composition	value (lab-measured) [bohr]
Fe (Fm-3m, film): Wigner-Seitz radius of low-moment fcc Fe that is antiferromagnetic at low temperature (5-10 monolayers on Cu(001)), smaller than the 2.705 bohr of ferromagnetic high-moment films on the same substrate	2.653